Experimental results

H5AuC6N2Cl2O (P21/c, 293 K) | experimental | unit cell 13.2 Å³ per atom
Nd2SeF4 (R-3m) | experimental | unit cell a = 4.09 Å, c = 22.88 Å
La3Zn4Pt4 (Immm) | experimental | unit cell a = 4.16 Å
Nb2GeC (P63/mmc, powder, 293 K) | experimental | unit cell a = 3.23 Å, c = 12.59 Å
Sr4Ru2.31Mn0.69O10 (I4/mmm, tetragonal n=3 Ruddlesden-Popper, 300 K) | experimental | unit cell a = 3.9 Å, c = 28.14 Å
Fe2H18C4S2I2N6O5 (P-1, 153 K) | experimental | unit cell 12.2 Å³ per atom
Ba5Co5ClO13 (P63/mmc) | experimental | unit cell a = 5.7 Å, c = 24.47 Å, 14.3 Å³ per atom
ThSO (P4/nmm, 100 K) | experimental | unit cell a = 3.96 Å, c = 6.75 Å, 17.6 Å³ per atom
Er2Si3Rh (P63/mmc) | experimental | unit cell a = 8.11 Å, c = 7.76 Å
Ni0.2375Co0.2375Fe0.2375Cr0.2375Pd0.05 (Fm-3m, fcc solid solution, 300 K) | experimental | unit cell a = 3.6 Å
ScAlAu2 (Fm-3m, polycrystal) | experimental | unit cell a = 6.53 Å
C4H2Br3 (P21/c, 100 K) | experimental | unit cell 16.9 Å³ per atom
Co2Hg2H2S2O11 (Pbcm) | experimental | unit cell a = 6.13 Å, b = 11.27 Å, c = 12.97 Å, 11.8 Å³ per atom
SrTiCu4P4O17 (P4212, powder, tetragonal square-cupola structure, 300 K) | experimental | unit cell a = 9.52 Å, c = 7.01 Å
In0.68Sn0.196Pd3.124 (I4/mmm) | experimental | unit cell a = 4.09 Å, c = 7.48 Å
LaPrCr2O6 (Pnma) | experimental | unit cell a = 5.47 Å, b = 7.73 Å, c = 5.47 Å
Ni0.3Zn0.7Fe2O4 (Fd-3m) | experimental | unit cell a = 8.4 Å
P2H10S4N2O (Pbam) | experimental | unit cell a = 8.08 Å, b = 14.34 Å, c = 8.68 Å, 13.2 Å³ per atom
Li2Ge4O9 (Pca21, 150 K) | experimental | unit cell a = 15.83 Å, b = 4.63 Å, c = 9.31 Å, 11.4 Å³ per atom
Ca0.5Sr0.5MoO4 (I41/a, nanostructure) | experimental | unit cell a = 5.33 Å
HC6OF5 (P21/c, 269 K) | experimental | unit cell 12.0 Å³ per atom
ZrSe2 (P-3m1, 1T layered) | experimental | unit cell c = 6.13 Å
B (R-3m, 297 K) | experimental | unit cell a = 10.95 Å, c = 23.79 Å, 7.8 Å³ per atom
AuCl3 (P21/c) | experimental | unit cell 26.8 Å³ per atom
Ba3GaAs3 (Pnma, 200 K) | experimental | unit cell b = 19.98 Å
C13H9BrN2O2S (P21/c, 294 K) | experimental | unit cell a = 4.42 Å, b = 28.14 Å, c = 10.34 Å
VTaO4 (P42/mnm) | experimental | unit cell c = 3.05 Å
LaClO (P4/nmm) | experimental | unit cell a = 4.12 Å, c = 6.88 Å
SrMoO4 (I41/a, powder, scheelite) | experimental | unit cell a = 5.39 Å, c = 12.02 Å
Mn3CuN (Pm-3m, 295 K) | experimental | unit cell a = 3.91 Å
Cu1.21Pd0.712Au0.078 (Pm-3m, film) | experimental | unit cell a = 2.97 Å
RbAu(SO4)2 (P-1) | experimental | unit cell a = 4.24 Å, b = 4.97 Å, c = 8.89 Å